Table 4. Band gap of some solids
Material	E_g (eV)
Cu6Si6O24H12	3.8
Tb4O4Se3	1.38
Ba2ZnCu2(SeO)2	2.22
AgInO2	1.92
Al23O27N5	6.2
LaPO4	8.7